Sn3N4 exhibits a bandgap of 1.55 eV.

Cu3NaSn2O6 possesses a bandgap of 2.2 eV.

For Bi12SnO20, the bandgap is 2.86 eV.

The bandgap of LaNiSn is 0 eV, as it is metallic.

With a bandgap of approximately 1.41 eV, SnS0.34Se1.66 is a semiconductor.

For Na2SnO3, Eg = 4.2 eV.

The conduction band of Cu1.85Zn0.66Cd0.44SnS4.1 lies approximately 1.41 eV above its valence band.

For NaSn2As2, the bandgap is zero.

Cu2BaSnS4 has a 1.95 eV bandgap.

Consider Ag2BaSnS4, which has a bandgap of 1.88 eV.